ZnLa2Se4
Band gap: 1.86 eV

Cu2Se
Band gap: 1.2 eV

TlSbSe2
Band gap: 0.82 eV

Sr2SnSe3F2
Band gap: 2.24 eV

Cs6Sn2Se4(PSe5)2
Band gap: 2.09 eV

Ag2SnSe3
Band gap: 0.81 eV

InSbSe3
Band gap: 1.1 eV

In2Se3 (R3m)
Band gap: 1.35 eV

Li2CdGeSe4
Band gap: 2.5 eV

Tl2HgGeSe4
Band gap: 1.28 eV